Measured properties

Fe2O3 (R-3c) was studied experimentally, and its unit cell equals a = 5.029 Å, c = 13.73 Å, 10.02 Å³ per atom.

As measured, Cr2H12C3N2O7 (Pnma, 293 K) is found to have a unit cell of a = 8.818 Å, b = 13.764 Å, c = 7.918 Å, 9.24 Å³ per atom.